## C (P63/mmc, in the basal plane): Logarithmic pressure derivative d ln m*/dP of the in-plane cyclotron mass of the majority electrons in semimetallic graphite (field along c), hydrostatic pressure 0 to 1.4 GPa; positive means heavier under compression (0.062 m_e at zero pressure, 0.080 m_e at 1.4 GPa); uncertainty 0.026 per GPa
Experimental results
value: 0.182 1/GPa